The valence and conduction bands of strontium pyroantimonate are separated by around 4.0 eV. What is the band gap of BaSbPt? It has none, as it is a metal. PbSb2S4 (Eg = 1.13 eV) is a semiconductor. The conduction band of Cs4CuSb2Cl12 lies around 1.0 eV above its valence band. The conduction band of Ba4SiSb2Se11 lies 1.43 eV above its valence band. Take the band gap of ScNiSb to be 0.38 eV.